Take the forbidden gap of Zn2TiO4 to be about 3.44 eV. Zn3WN4 has a wider forbidden gap (4.0 eV) than Ca(ZnSb)2 (0.26 eV). K2Zn3Se4 is a semiconductor with a forbidden gap of 3.0 eV. The forbidden gap in Cd0.877Zn0.123Te amounts to 1.58 eV. With a forbidden gap of 2.36 eV, ZnS0.5Te0.5 is a semiconductor.